Another example is CsIO2F2, with a band gap of 4.5 eV. The valence and conduction bands of Cd2NF are separated by 2.48 eV. Sr2F2Bi0.667S2 and Sr2TiO3F2 have band gaps of 1.85 and 3.36 eV, respectively.